Table 5. Band-gap energy of some solids
Material	Eg (eV)
RbGeBr3	2.74
Ge(BiTe2)2	0.2
GeI2	2.59
Na2SrGeS4	3.8
La3Pd4Ge4	0
Fe2Ge2La	0
Ge0.8Si0.2	0.86
GeTe	0.7
Na2MnGe2Se6	1.93
Cu2.03Zn1.04Ge0.66Si0.31Se4	1.47